Ga0.877In0.123As0.112Sb0.888
Bandgap: 0.58 eV

Sr2Sb2S3O2
Bandgap: 2.44 eV

GaAs0.25Sb0.75
Bandgap: 0.68 eV

SrPd2Sb2
Bandgap: 0 eV